compound & method & value [1e-4 1/GPa] \\
\hline
Ga2O3 (C2/m, nanostructure): Linear compressibility of the c axis (5.81 A, C2/m) of free-standing 14 nm beta-Ga2O3 nanocrystals at room temperature: fractional shortening per GPa of hydrostatic pressure (positive = the axis shrinks) & experiment & 9.34 \\
Ga2O3 (C2/m, nanostructure, 295 K): Linear compressibility of the c axis of 14 nm β-Ga2O3 nanocrystals under hydrostatic pressure at room temperature: fractional shortening per GPa (positive means the axis shrinks) & experiment & 9.34 \\
Os (P63/mmc, powder): Slope of the axial ratio c/a with pressure, d(c/a)/dP, between 25 and 60 GPa, from a piecewise linear fit to measured ratios; positive means c/a rises on compression & experiment & 0.86 \\